Experimental results

| compound | unit cell, experimental |
|---|---|
| LaTaO4 (P21/c) | 13.58 Å³ per atom |
| BaSb2 (P21/m, 293 K) | 34.73 Å³ per atom |
| Rb2CoO3 (Cmce) | a = 5.87 Å, c = 13.19 Å |
| Ti3O5 (P2/c, 150 K) | 10.72 Å³ per atom |
| C7H9BrCuN (C2/c, 298 K) | 11.06 Å³ per atom |
| MgTi2O5 (Cmcm) | a = 3.745 Å, b = 9.728 Å, c = 9.99 Å, 11.37 Å³ per atom |
| ZrAu3 (Pmmn, polycrystal) | b = 6.077 Å |
| CsTiAsO5 (Pna21, 183 K) | a = 13.462 Å, b = 6.848 Å, c = 10.707 Å, 15.42 Å³ per atom |
| K3Sb2N2O6F7 (C2/m) | 15.31 Å³ per atom |
| HfAl0.96Cu1.04 (P63/mmc, 298 K) | a = 5.157 Å, c = 8.321 Å |
| Ni0.97Co0.03Sb0.88As0.11Bi0.01S (P213) | a = 5.91 Å |
| Ba3Y2Ag2Se2O5 (I4/mmm, powder) | a = 4.42 Å, c = 28.38 Å |
| YMn0.9Fe0.1O3 (P63cm, doped, hexagonal, 6 K) | a = 6.136 Å, c = 11.429 Å |
| SnS (Pnma, powder) | a = 11.201 Å, b = 3.988 Å, c = 4.332 Å |
| C10H9N3OS (P-1, 293 K) | 10.74 Å³ per atom |
| NaInS2 (R-3m, powder) | a = 3.803 Å, c = 19.89 Å |